Measured properties

composition	value (experimental) [J/m2]
TiO2 (Pbca, nanostructure): Surface enthalpy of brookite TiO2: the excess enthalpy per unit of surface area relative to the bulk crystal (positive means the surface costs energy), averaged over the faces present on nanocrystals rather than for (010) alone; estimated uncertainty 0.2 J/m2, from a line through one nanocrystalline sample and bulk brookite	1
CaTiO3 (Pnma, nanostructure): Surface enthalpy of bare (anhydrous) CaTiO3: the rise in enthalpy over the bulk crystal per unit of surface area created (positive means the surface costs energy), +/- 0.13 J/m2. It is an average over all faces, edges and steps of nanocrystals, not a value for the (100) face alone	2.79
Al2O3 (R-3c, powder): surface energy (enthalpy) of water-free corundum, averaged over the faces that a nanocrystalline powder exposes	2.64
CeO2 (Fm-3m, nanostructure): Surface enthalpy of CeO2: excess enthalpy over the bulk per unit of free surface area (positive means surface costs energy), ±0.2 J/m2; an average over the faces of nanocrystals, not resolved for (111) or by film thickness	1.2
Ni (Fm-3m, surface): surface energy of solid metal, experimental column	2.08
Ru (P63/mmc): surface energy of bulk Ru, an average over faces, estimated by extrapolating the liquid's measured surface tension to 0 K	2.99